Band-gap energy
- lutetium nickel borocarbide: 0 eV
- Pd3B: 0 eV
- B12Sc: 0 eV
- zirconium dodecaboride (ZrB12): 0 eV
- trinickel boride: 0 eV
- Sr2Mg(BO3)2: 7.21 eV